For Y2Co17, the band gap is zero.

For NaCl, Eg = 8.7 eV.

Ca2BN2Cl is characterized by a band gap of 3.99 eV.

KCl is characterized by a band gap of approximately 8.5 eV.

Take the band gap of HfNCl to be 3.5 eV.

The valence and conduction bands of RbAuCl4 are separated by around 2.37 eV.

Another example is KClO3, with a band gap of around 8.0 eV.

The accepted value for the band gap of Cs4MnSb2Cl12 is 2.98 eV.

Rb2SnCl6 has a 4.42 eV band gap.

The band gap of Cs2SnCl2.68Br3.32 is 3.55 eV.